- InSe (P63/mmc, 3-layer polytype, powder): Zero-pressure bulk modulus of InSe in the rhombohedral R3m phase (γ polytype) from powder X-ray diffraction under pressure, 36 ± 10 GPa with B0' = 4.05; the modulus itself, not a difference from the P63/mmc phase: value (measured) 36 GPa
- Ti2GeC (P63/mmc, polycrystal): Pressure up to which the hexagonal structure persists on compression with no phase transition (the highest pressure reached, so a lower bound on its stability): value (measured) 49 GPa
- BiTeCl (P63mc, ambient-pressure layered phase, 300 K): structural transition from the ambient-pressure phase to a high-pressure phase: value (measured) 6 GPa
- InAs (F-43m): Pressure at which InAs transforms from zinc blende (F-43m) to rock salt (Fm-3m) on increasing pressure (uncertainty 0.5 GPa): value (measured) 7.5 GPa
- CaTe (Fm-3m): Pressure, on compression, above which CaTe (rock-salt at ambient pressure) has the CsCl-type (B2) structure, reached through an intermediate state; reversible with small hysteresis: value (measured) 33 GPa
- GaAgTe2 (I-42d): Pressure at which chalcopyrite AgGaTe2 transforms, on compression, to a tetragonal P-4 phase: value (measured) 3.1 GPa
- Ir (Fm-3m, powder): Zero-pressure bulk modulus B0 = -V dP/dV of fcc Ir, from a third-order Birch-Murnaghan fit to cell volume against quasi-hydrostatic pressure up to 137 GPa (fitted with V0 = 56.48 A^3 per 4-atom cell and B0' = 5.3); positive means the cell shrinks under pressure: value (measured) 339 GPa
- ZrH2 (I4/mmm, powder, 295 K): Highest pressure reached at room temperature, up to which the tetragonal structure shows no phase transition (a lower bound on its stability range, not a transition pressure): value (measured) 36 GPa
- Co (Fm-3m): Zero-pressure isothermal bulk modulus K0 = -V dP/dV of fcc Co (volume falls as pressure rises), from a third-order Birch-Murnaghan fit with thermal and magnetic corrections to P-V-T data up to 57 GPa and 2400 K, with V0 fixed at 6.753 cm3/mol and K' = 4.7; uncertainty 3 GPa: value (measured) 196 GPa
- LaCrO3 (Pnma, powder, orthorhombic perovskite to rhombohedral): orthorhombic to rhombohedral R-3c: value (measured) 5 GPa
- BiTeI (P3m1, trigonal alpha ambient phase): gap closing and reopening (trivial to topological insulator), from resistivity minimum: value (measured) 2 GPa
- BMo (I41/amd): Pressure up to which MoB keeps its tetragonal I41/amd structure with no phase transition (the highest pressure reached, so a lower bound on its stability): value (measured) 25 GPa
- Cr2FeS4 (Fd-3m): Approximate highest pressure at which FeCr2S4 is still the single high-spin cubic spinel phase; from 7 to 10 GPa it coexists with a nonmagnetic isostructural spinel and the monoclinic Cr3S4-type (I2/m) phase: value (measured) 7 GPa
- Bi2Te3 (R-3m, powder, 295 K): Pressure at which R-3m Bi2Te3 transforms to phase II, indexed as monoclinic C2/m, on compression in helium at room temperature (the transition is hysteretic, so this is an upper bound on the equilibrium pressure): value (measured) 8 GPa
- Y (P63/mmc, powder, 300 K): Pressure at which hcp Y starts to transform to the Sm-type (hR9) structure on compression at 300 K without a pressure medium, in the first of two samples (16 GPa in the other): value (measured) 14 GPa
- CaFe2As2 (Fmmm, orthorhombic to collapsed tetragonal, 40 K): magnetic orthorhombic to nonmagnetic collapsed tetragonal: value (measured) 0.3 GPa